The gap of DyOBr is approximately 5.41 eV.

How wide is the gap in CsSnCl2.7Br0.3? It's 2.71 eV.